SrOs4As12
Band gap: 0 eV

Ca6As1.01Sb0.99N2
Band gap: 1.5 eV

IrAsSb
Band gap: 0.4 eV

KHgAs
Band gap: 0.14 eV

FeAs2
Band gap: 0.2 eV

CeNiAsO
Band gap: 0 eV